Table 8. Band gap of some solids
Material	E_g (eV)
arsenic(III) iodide	2.08
uranium diarsenide	0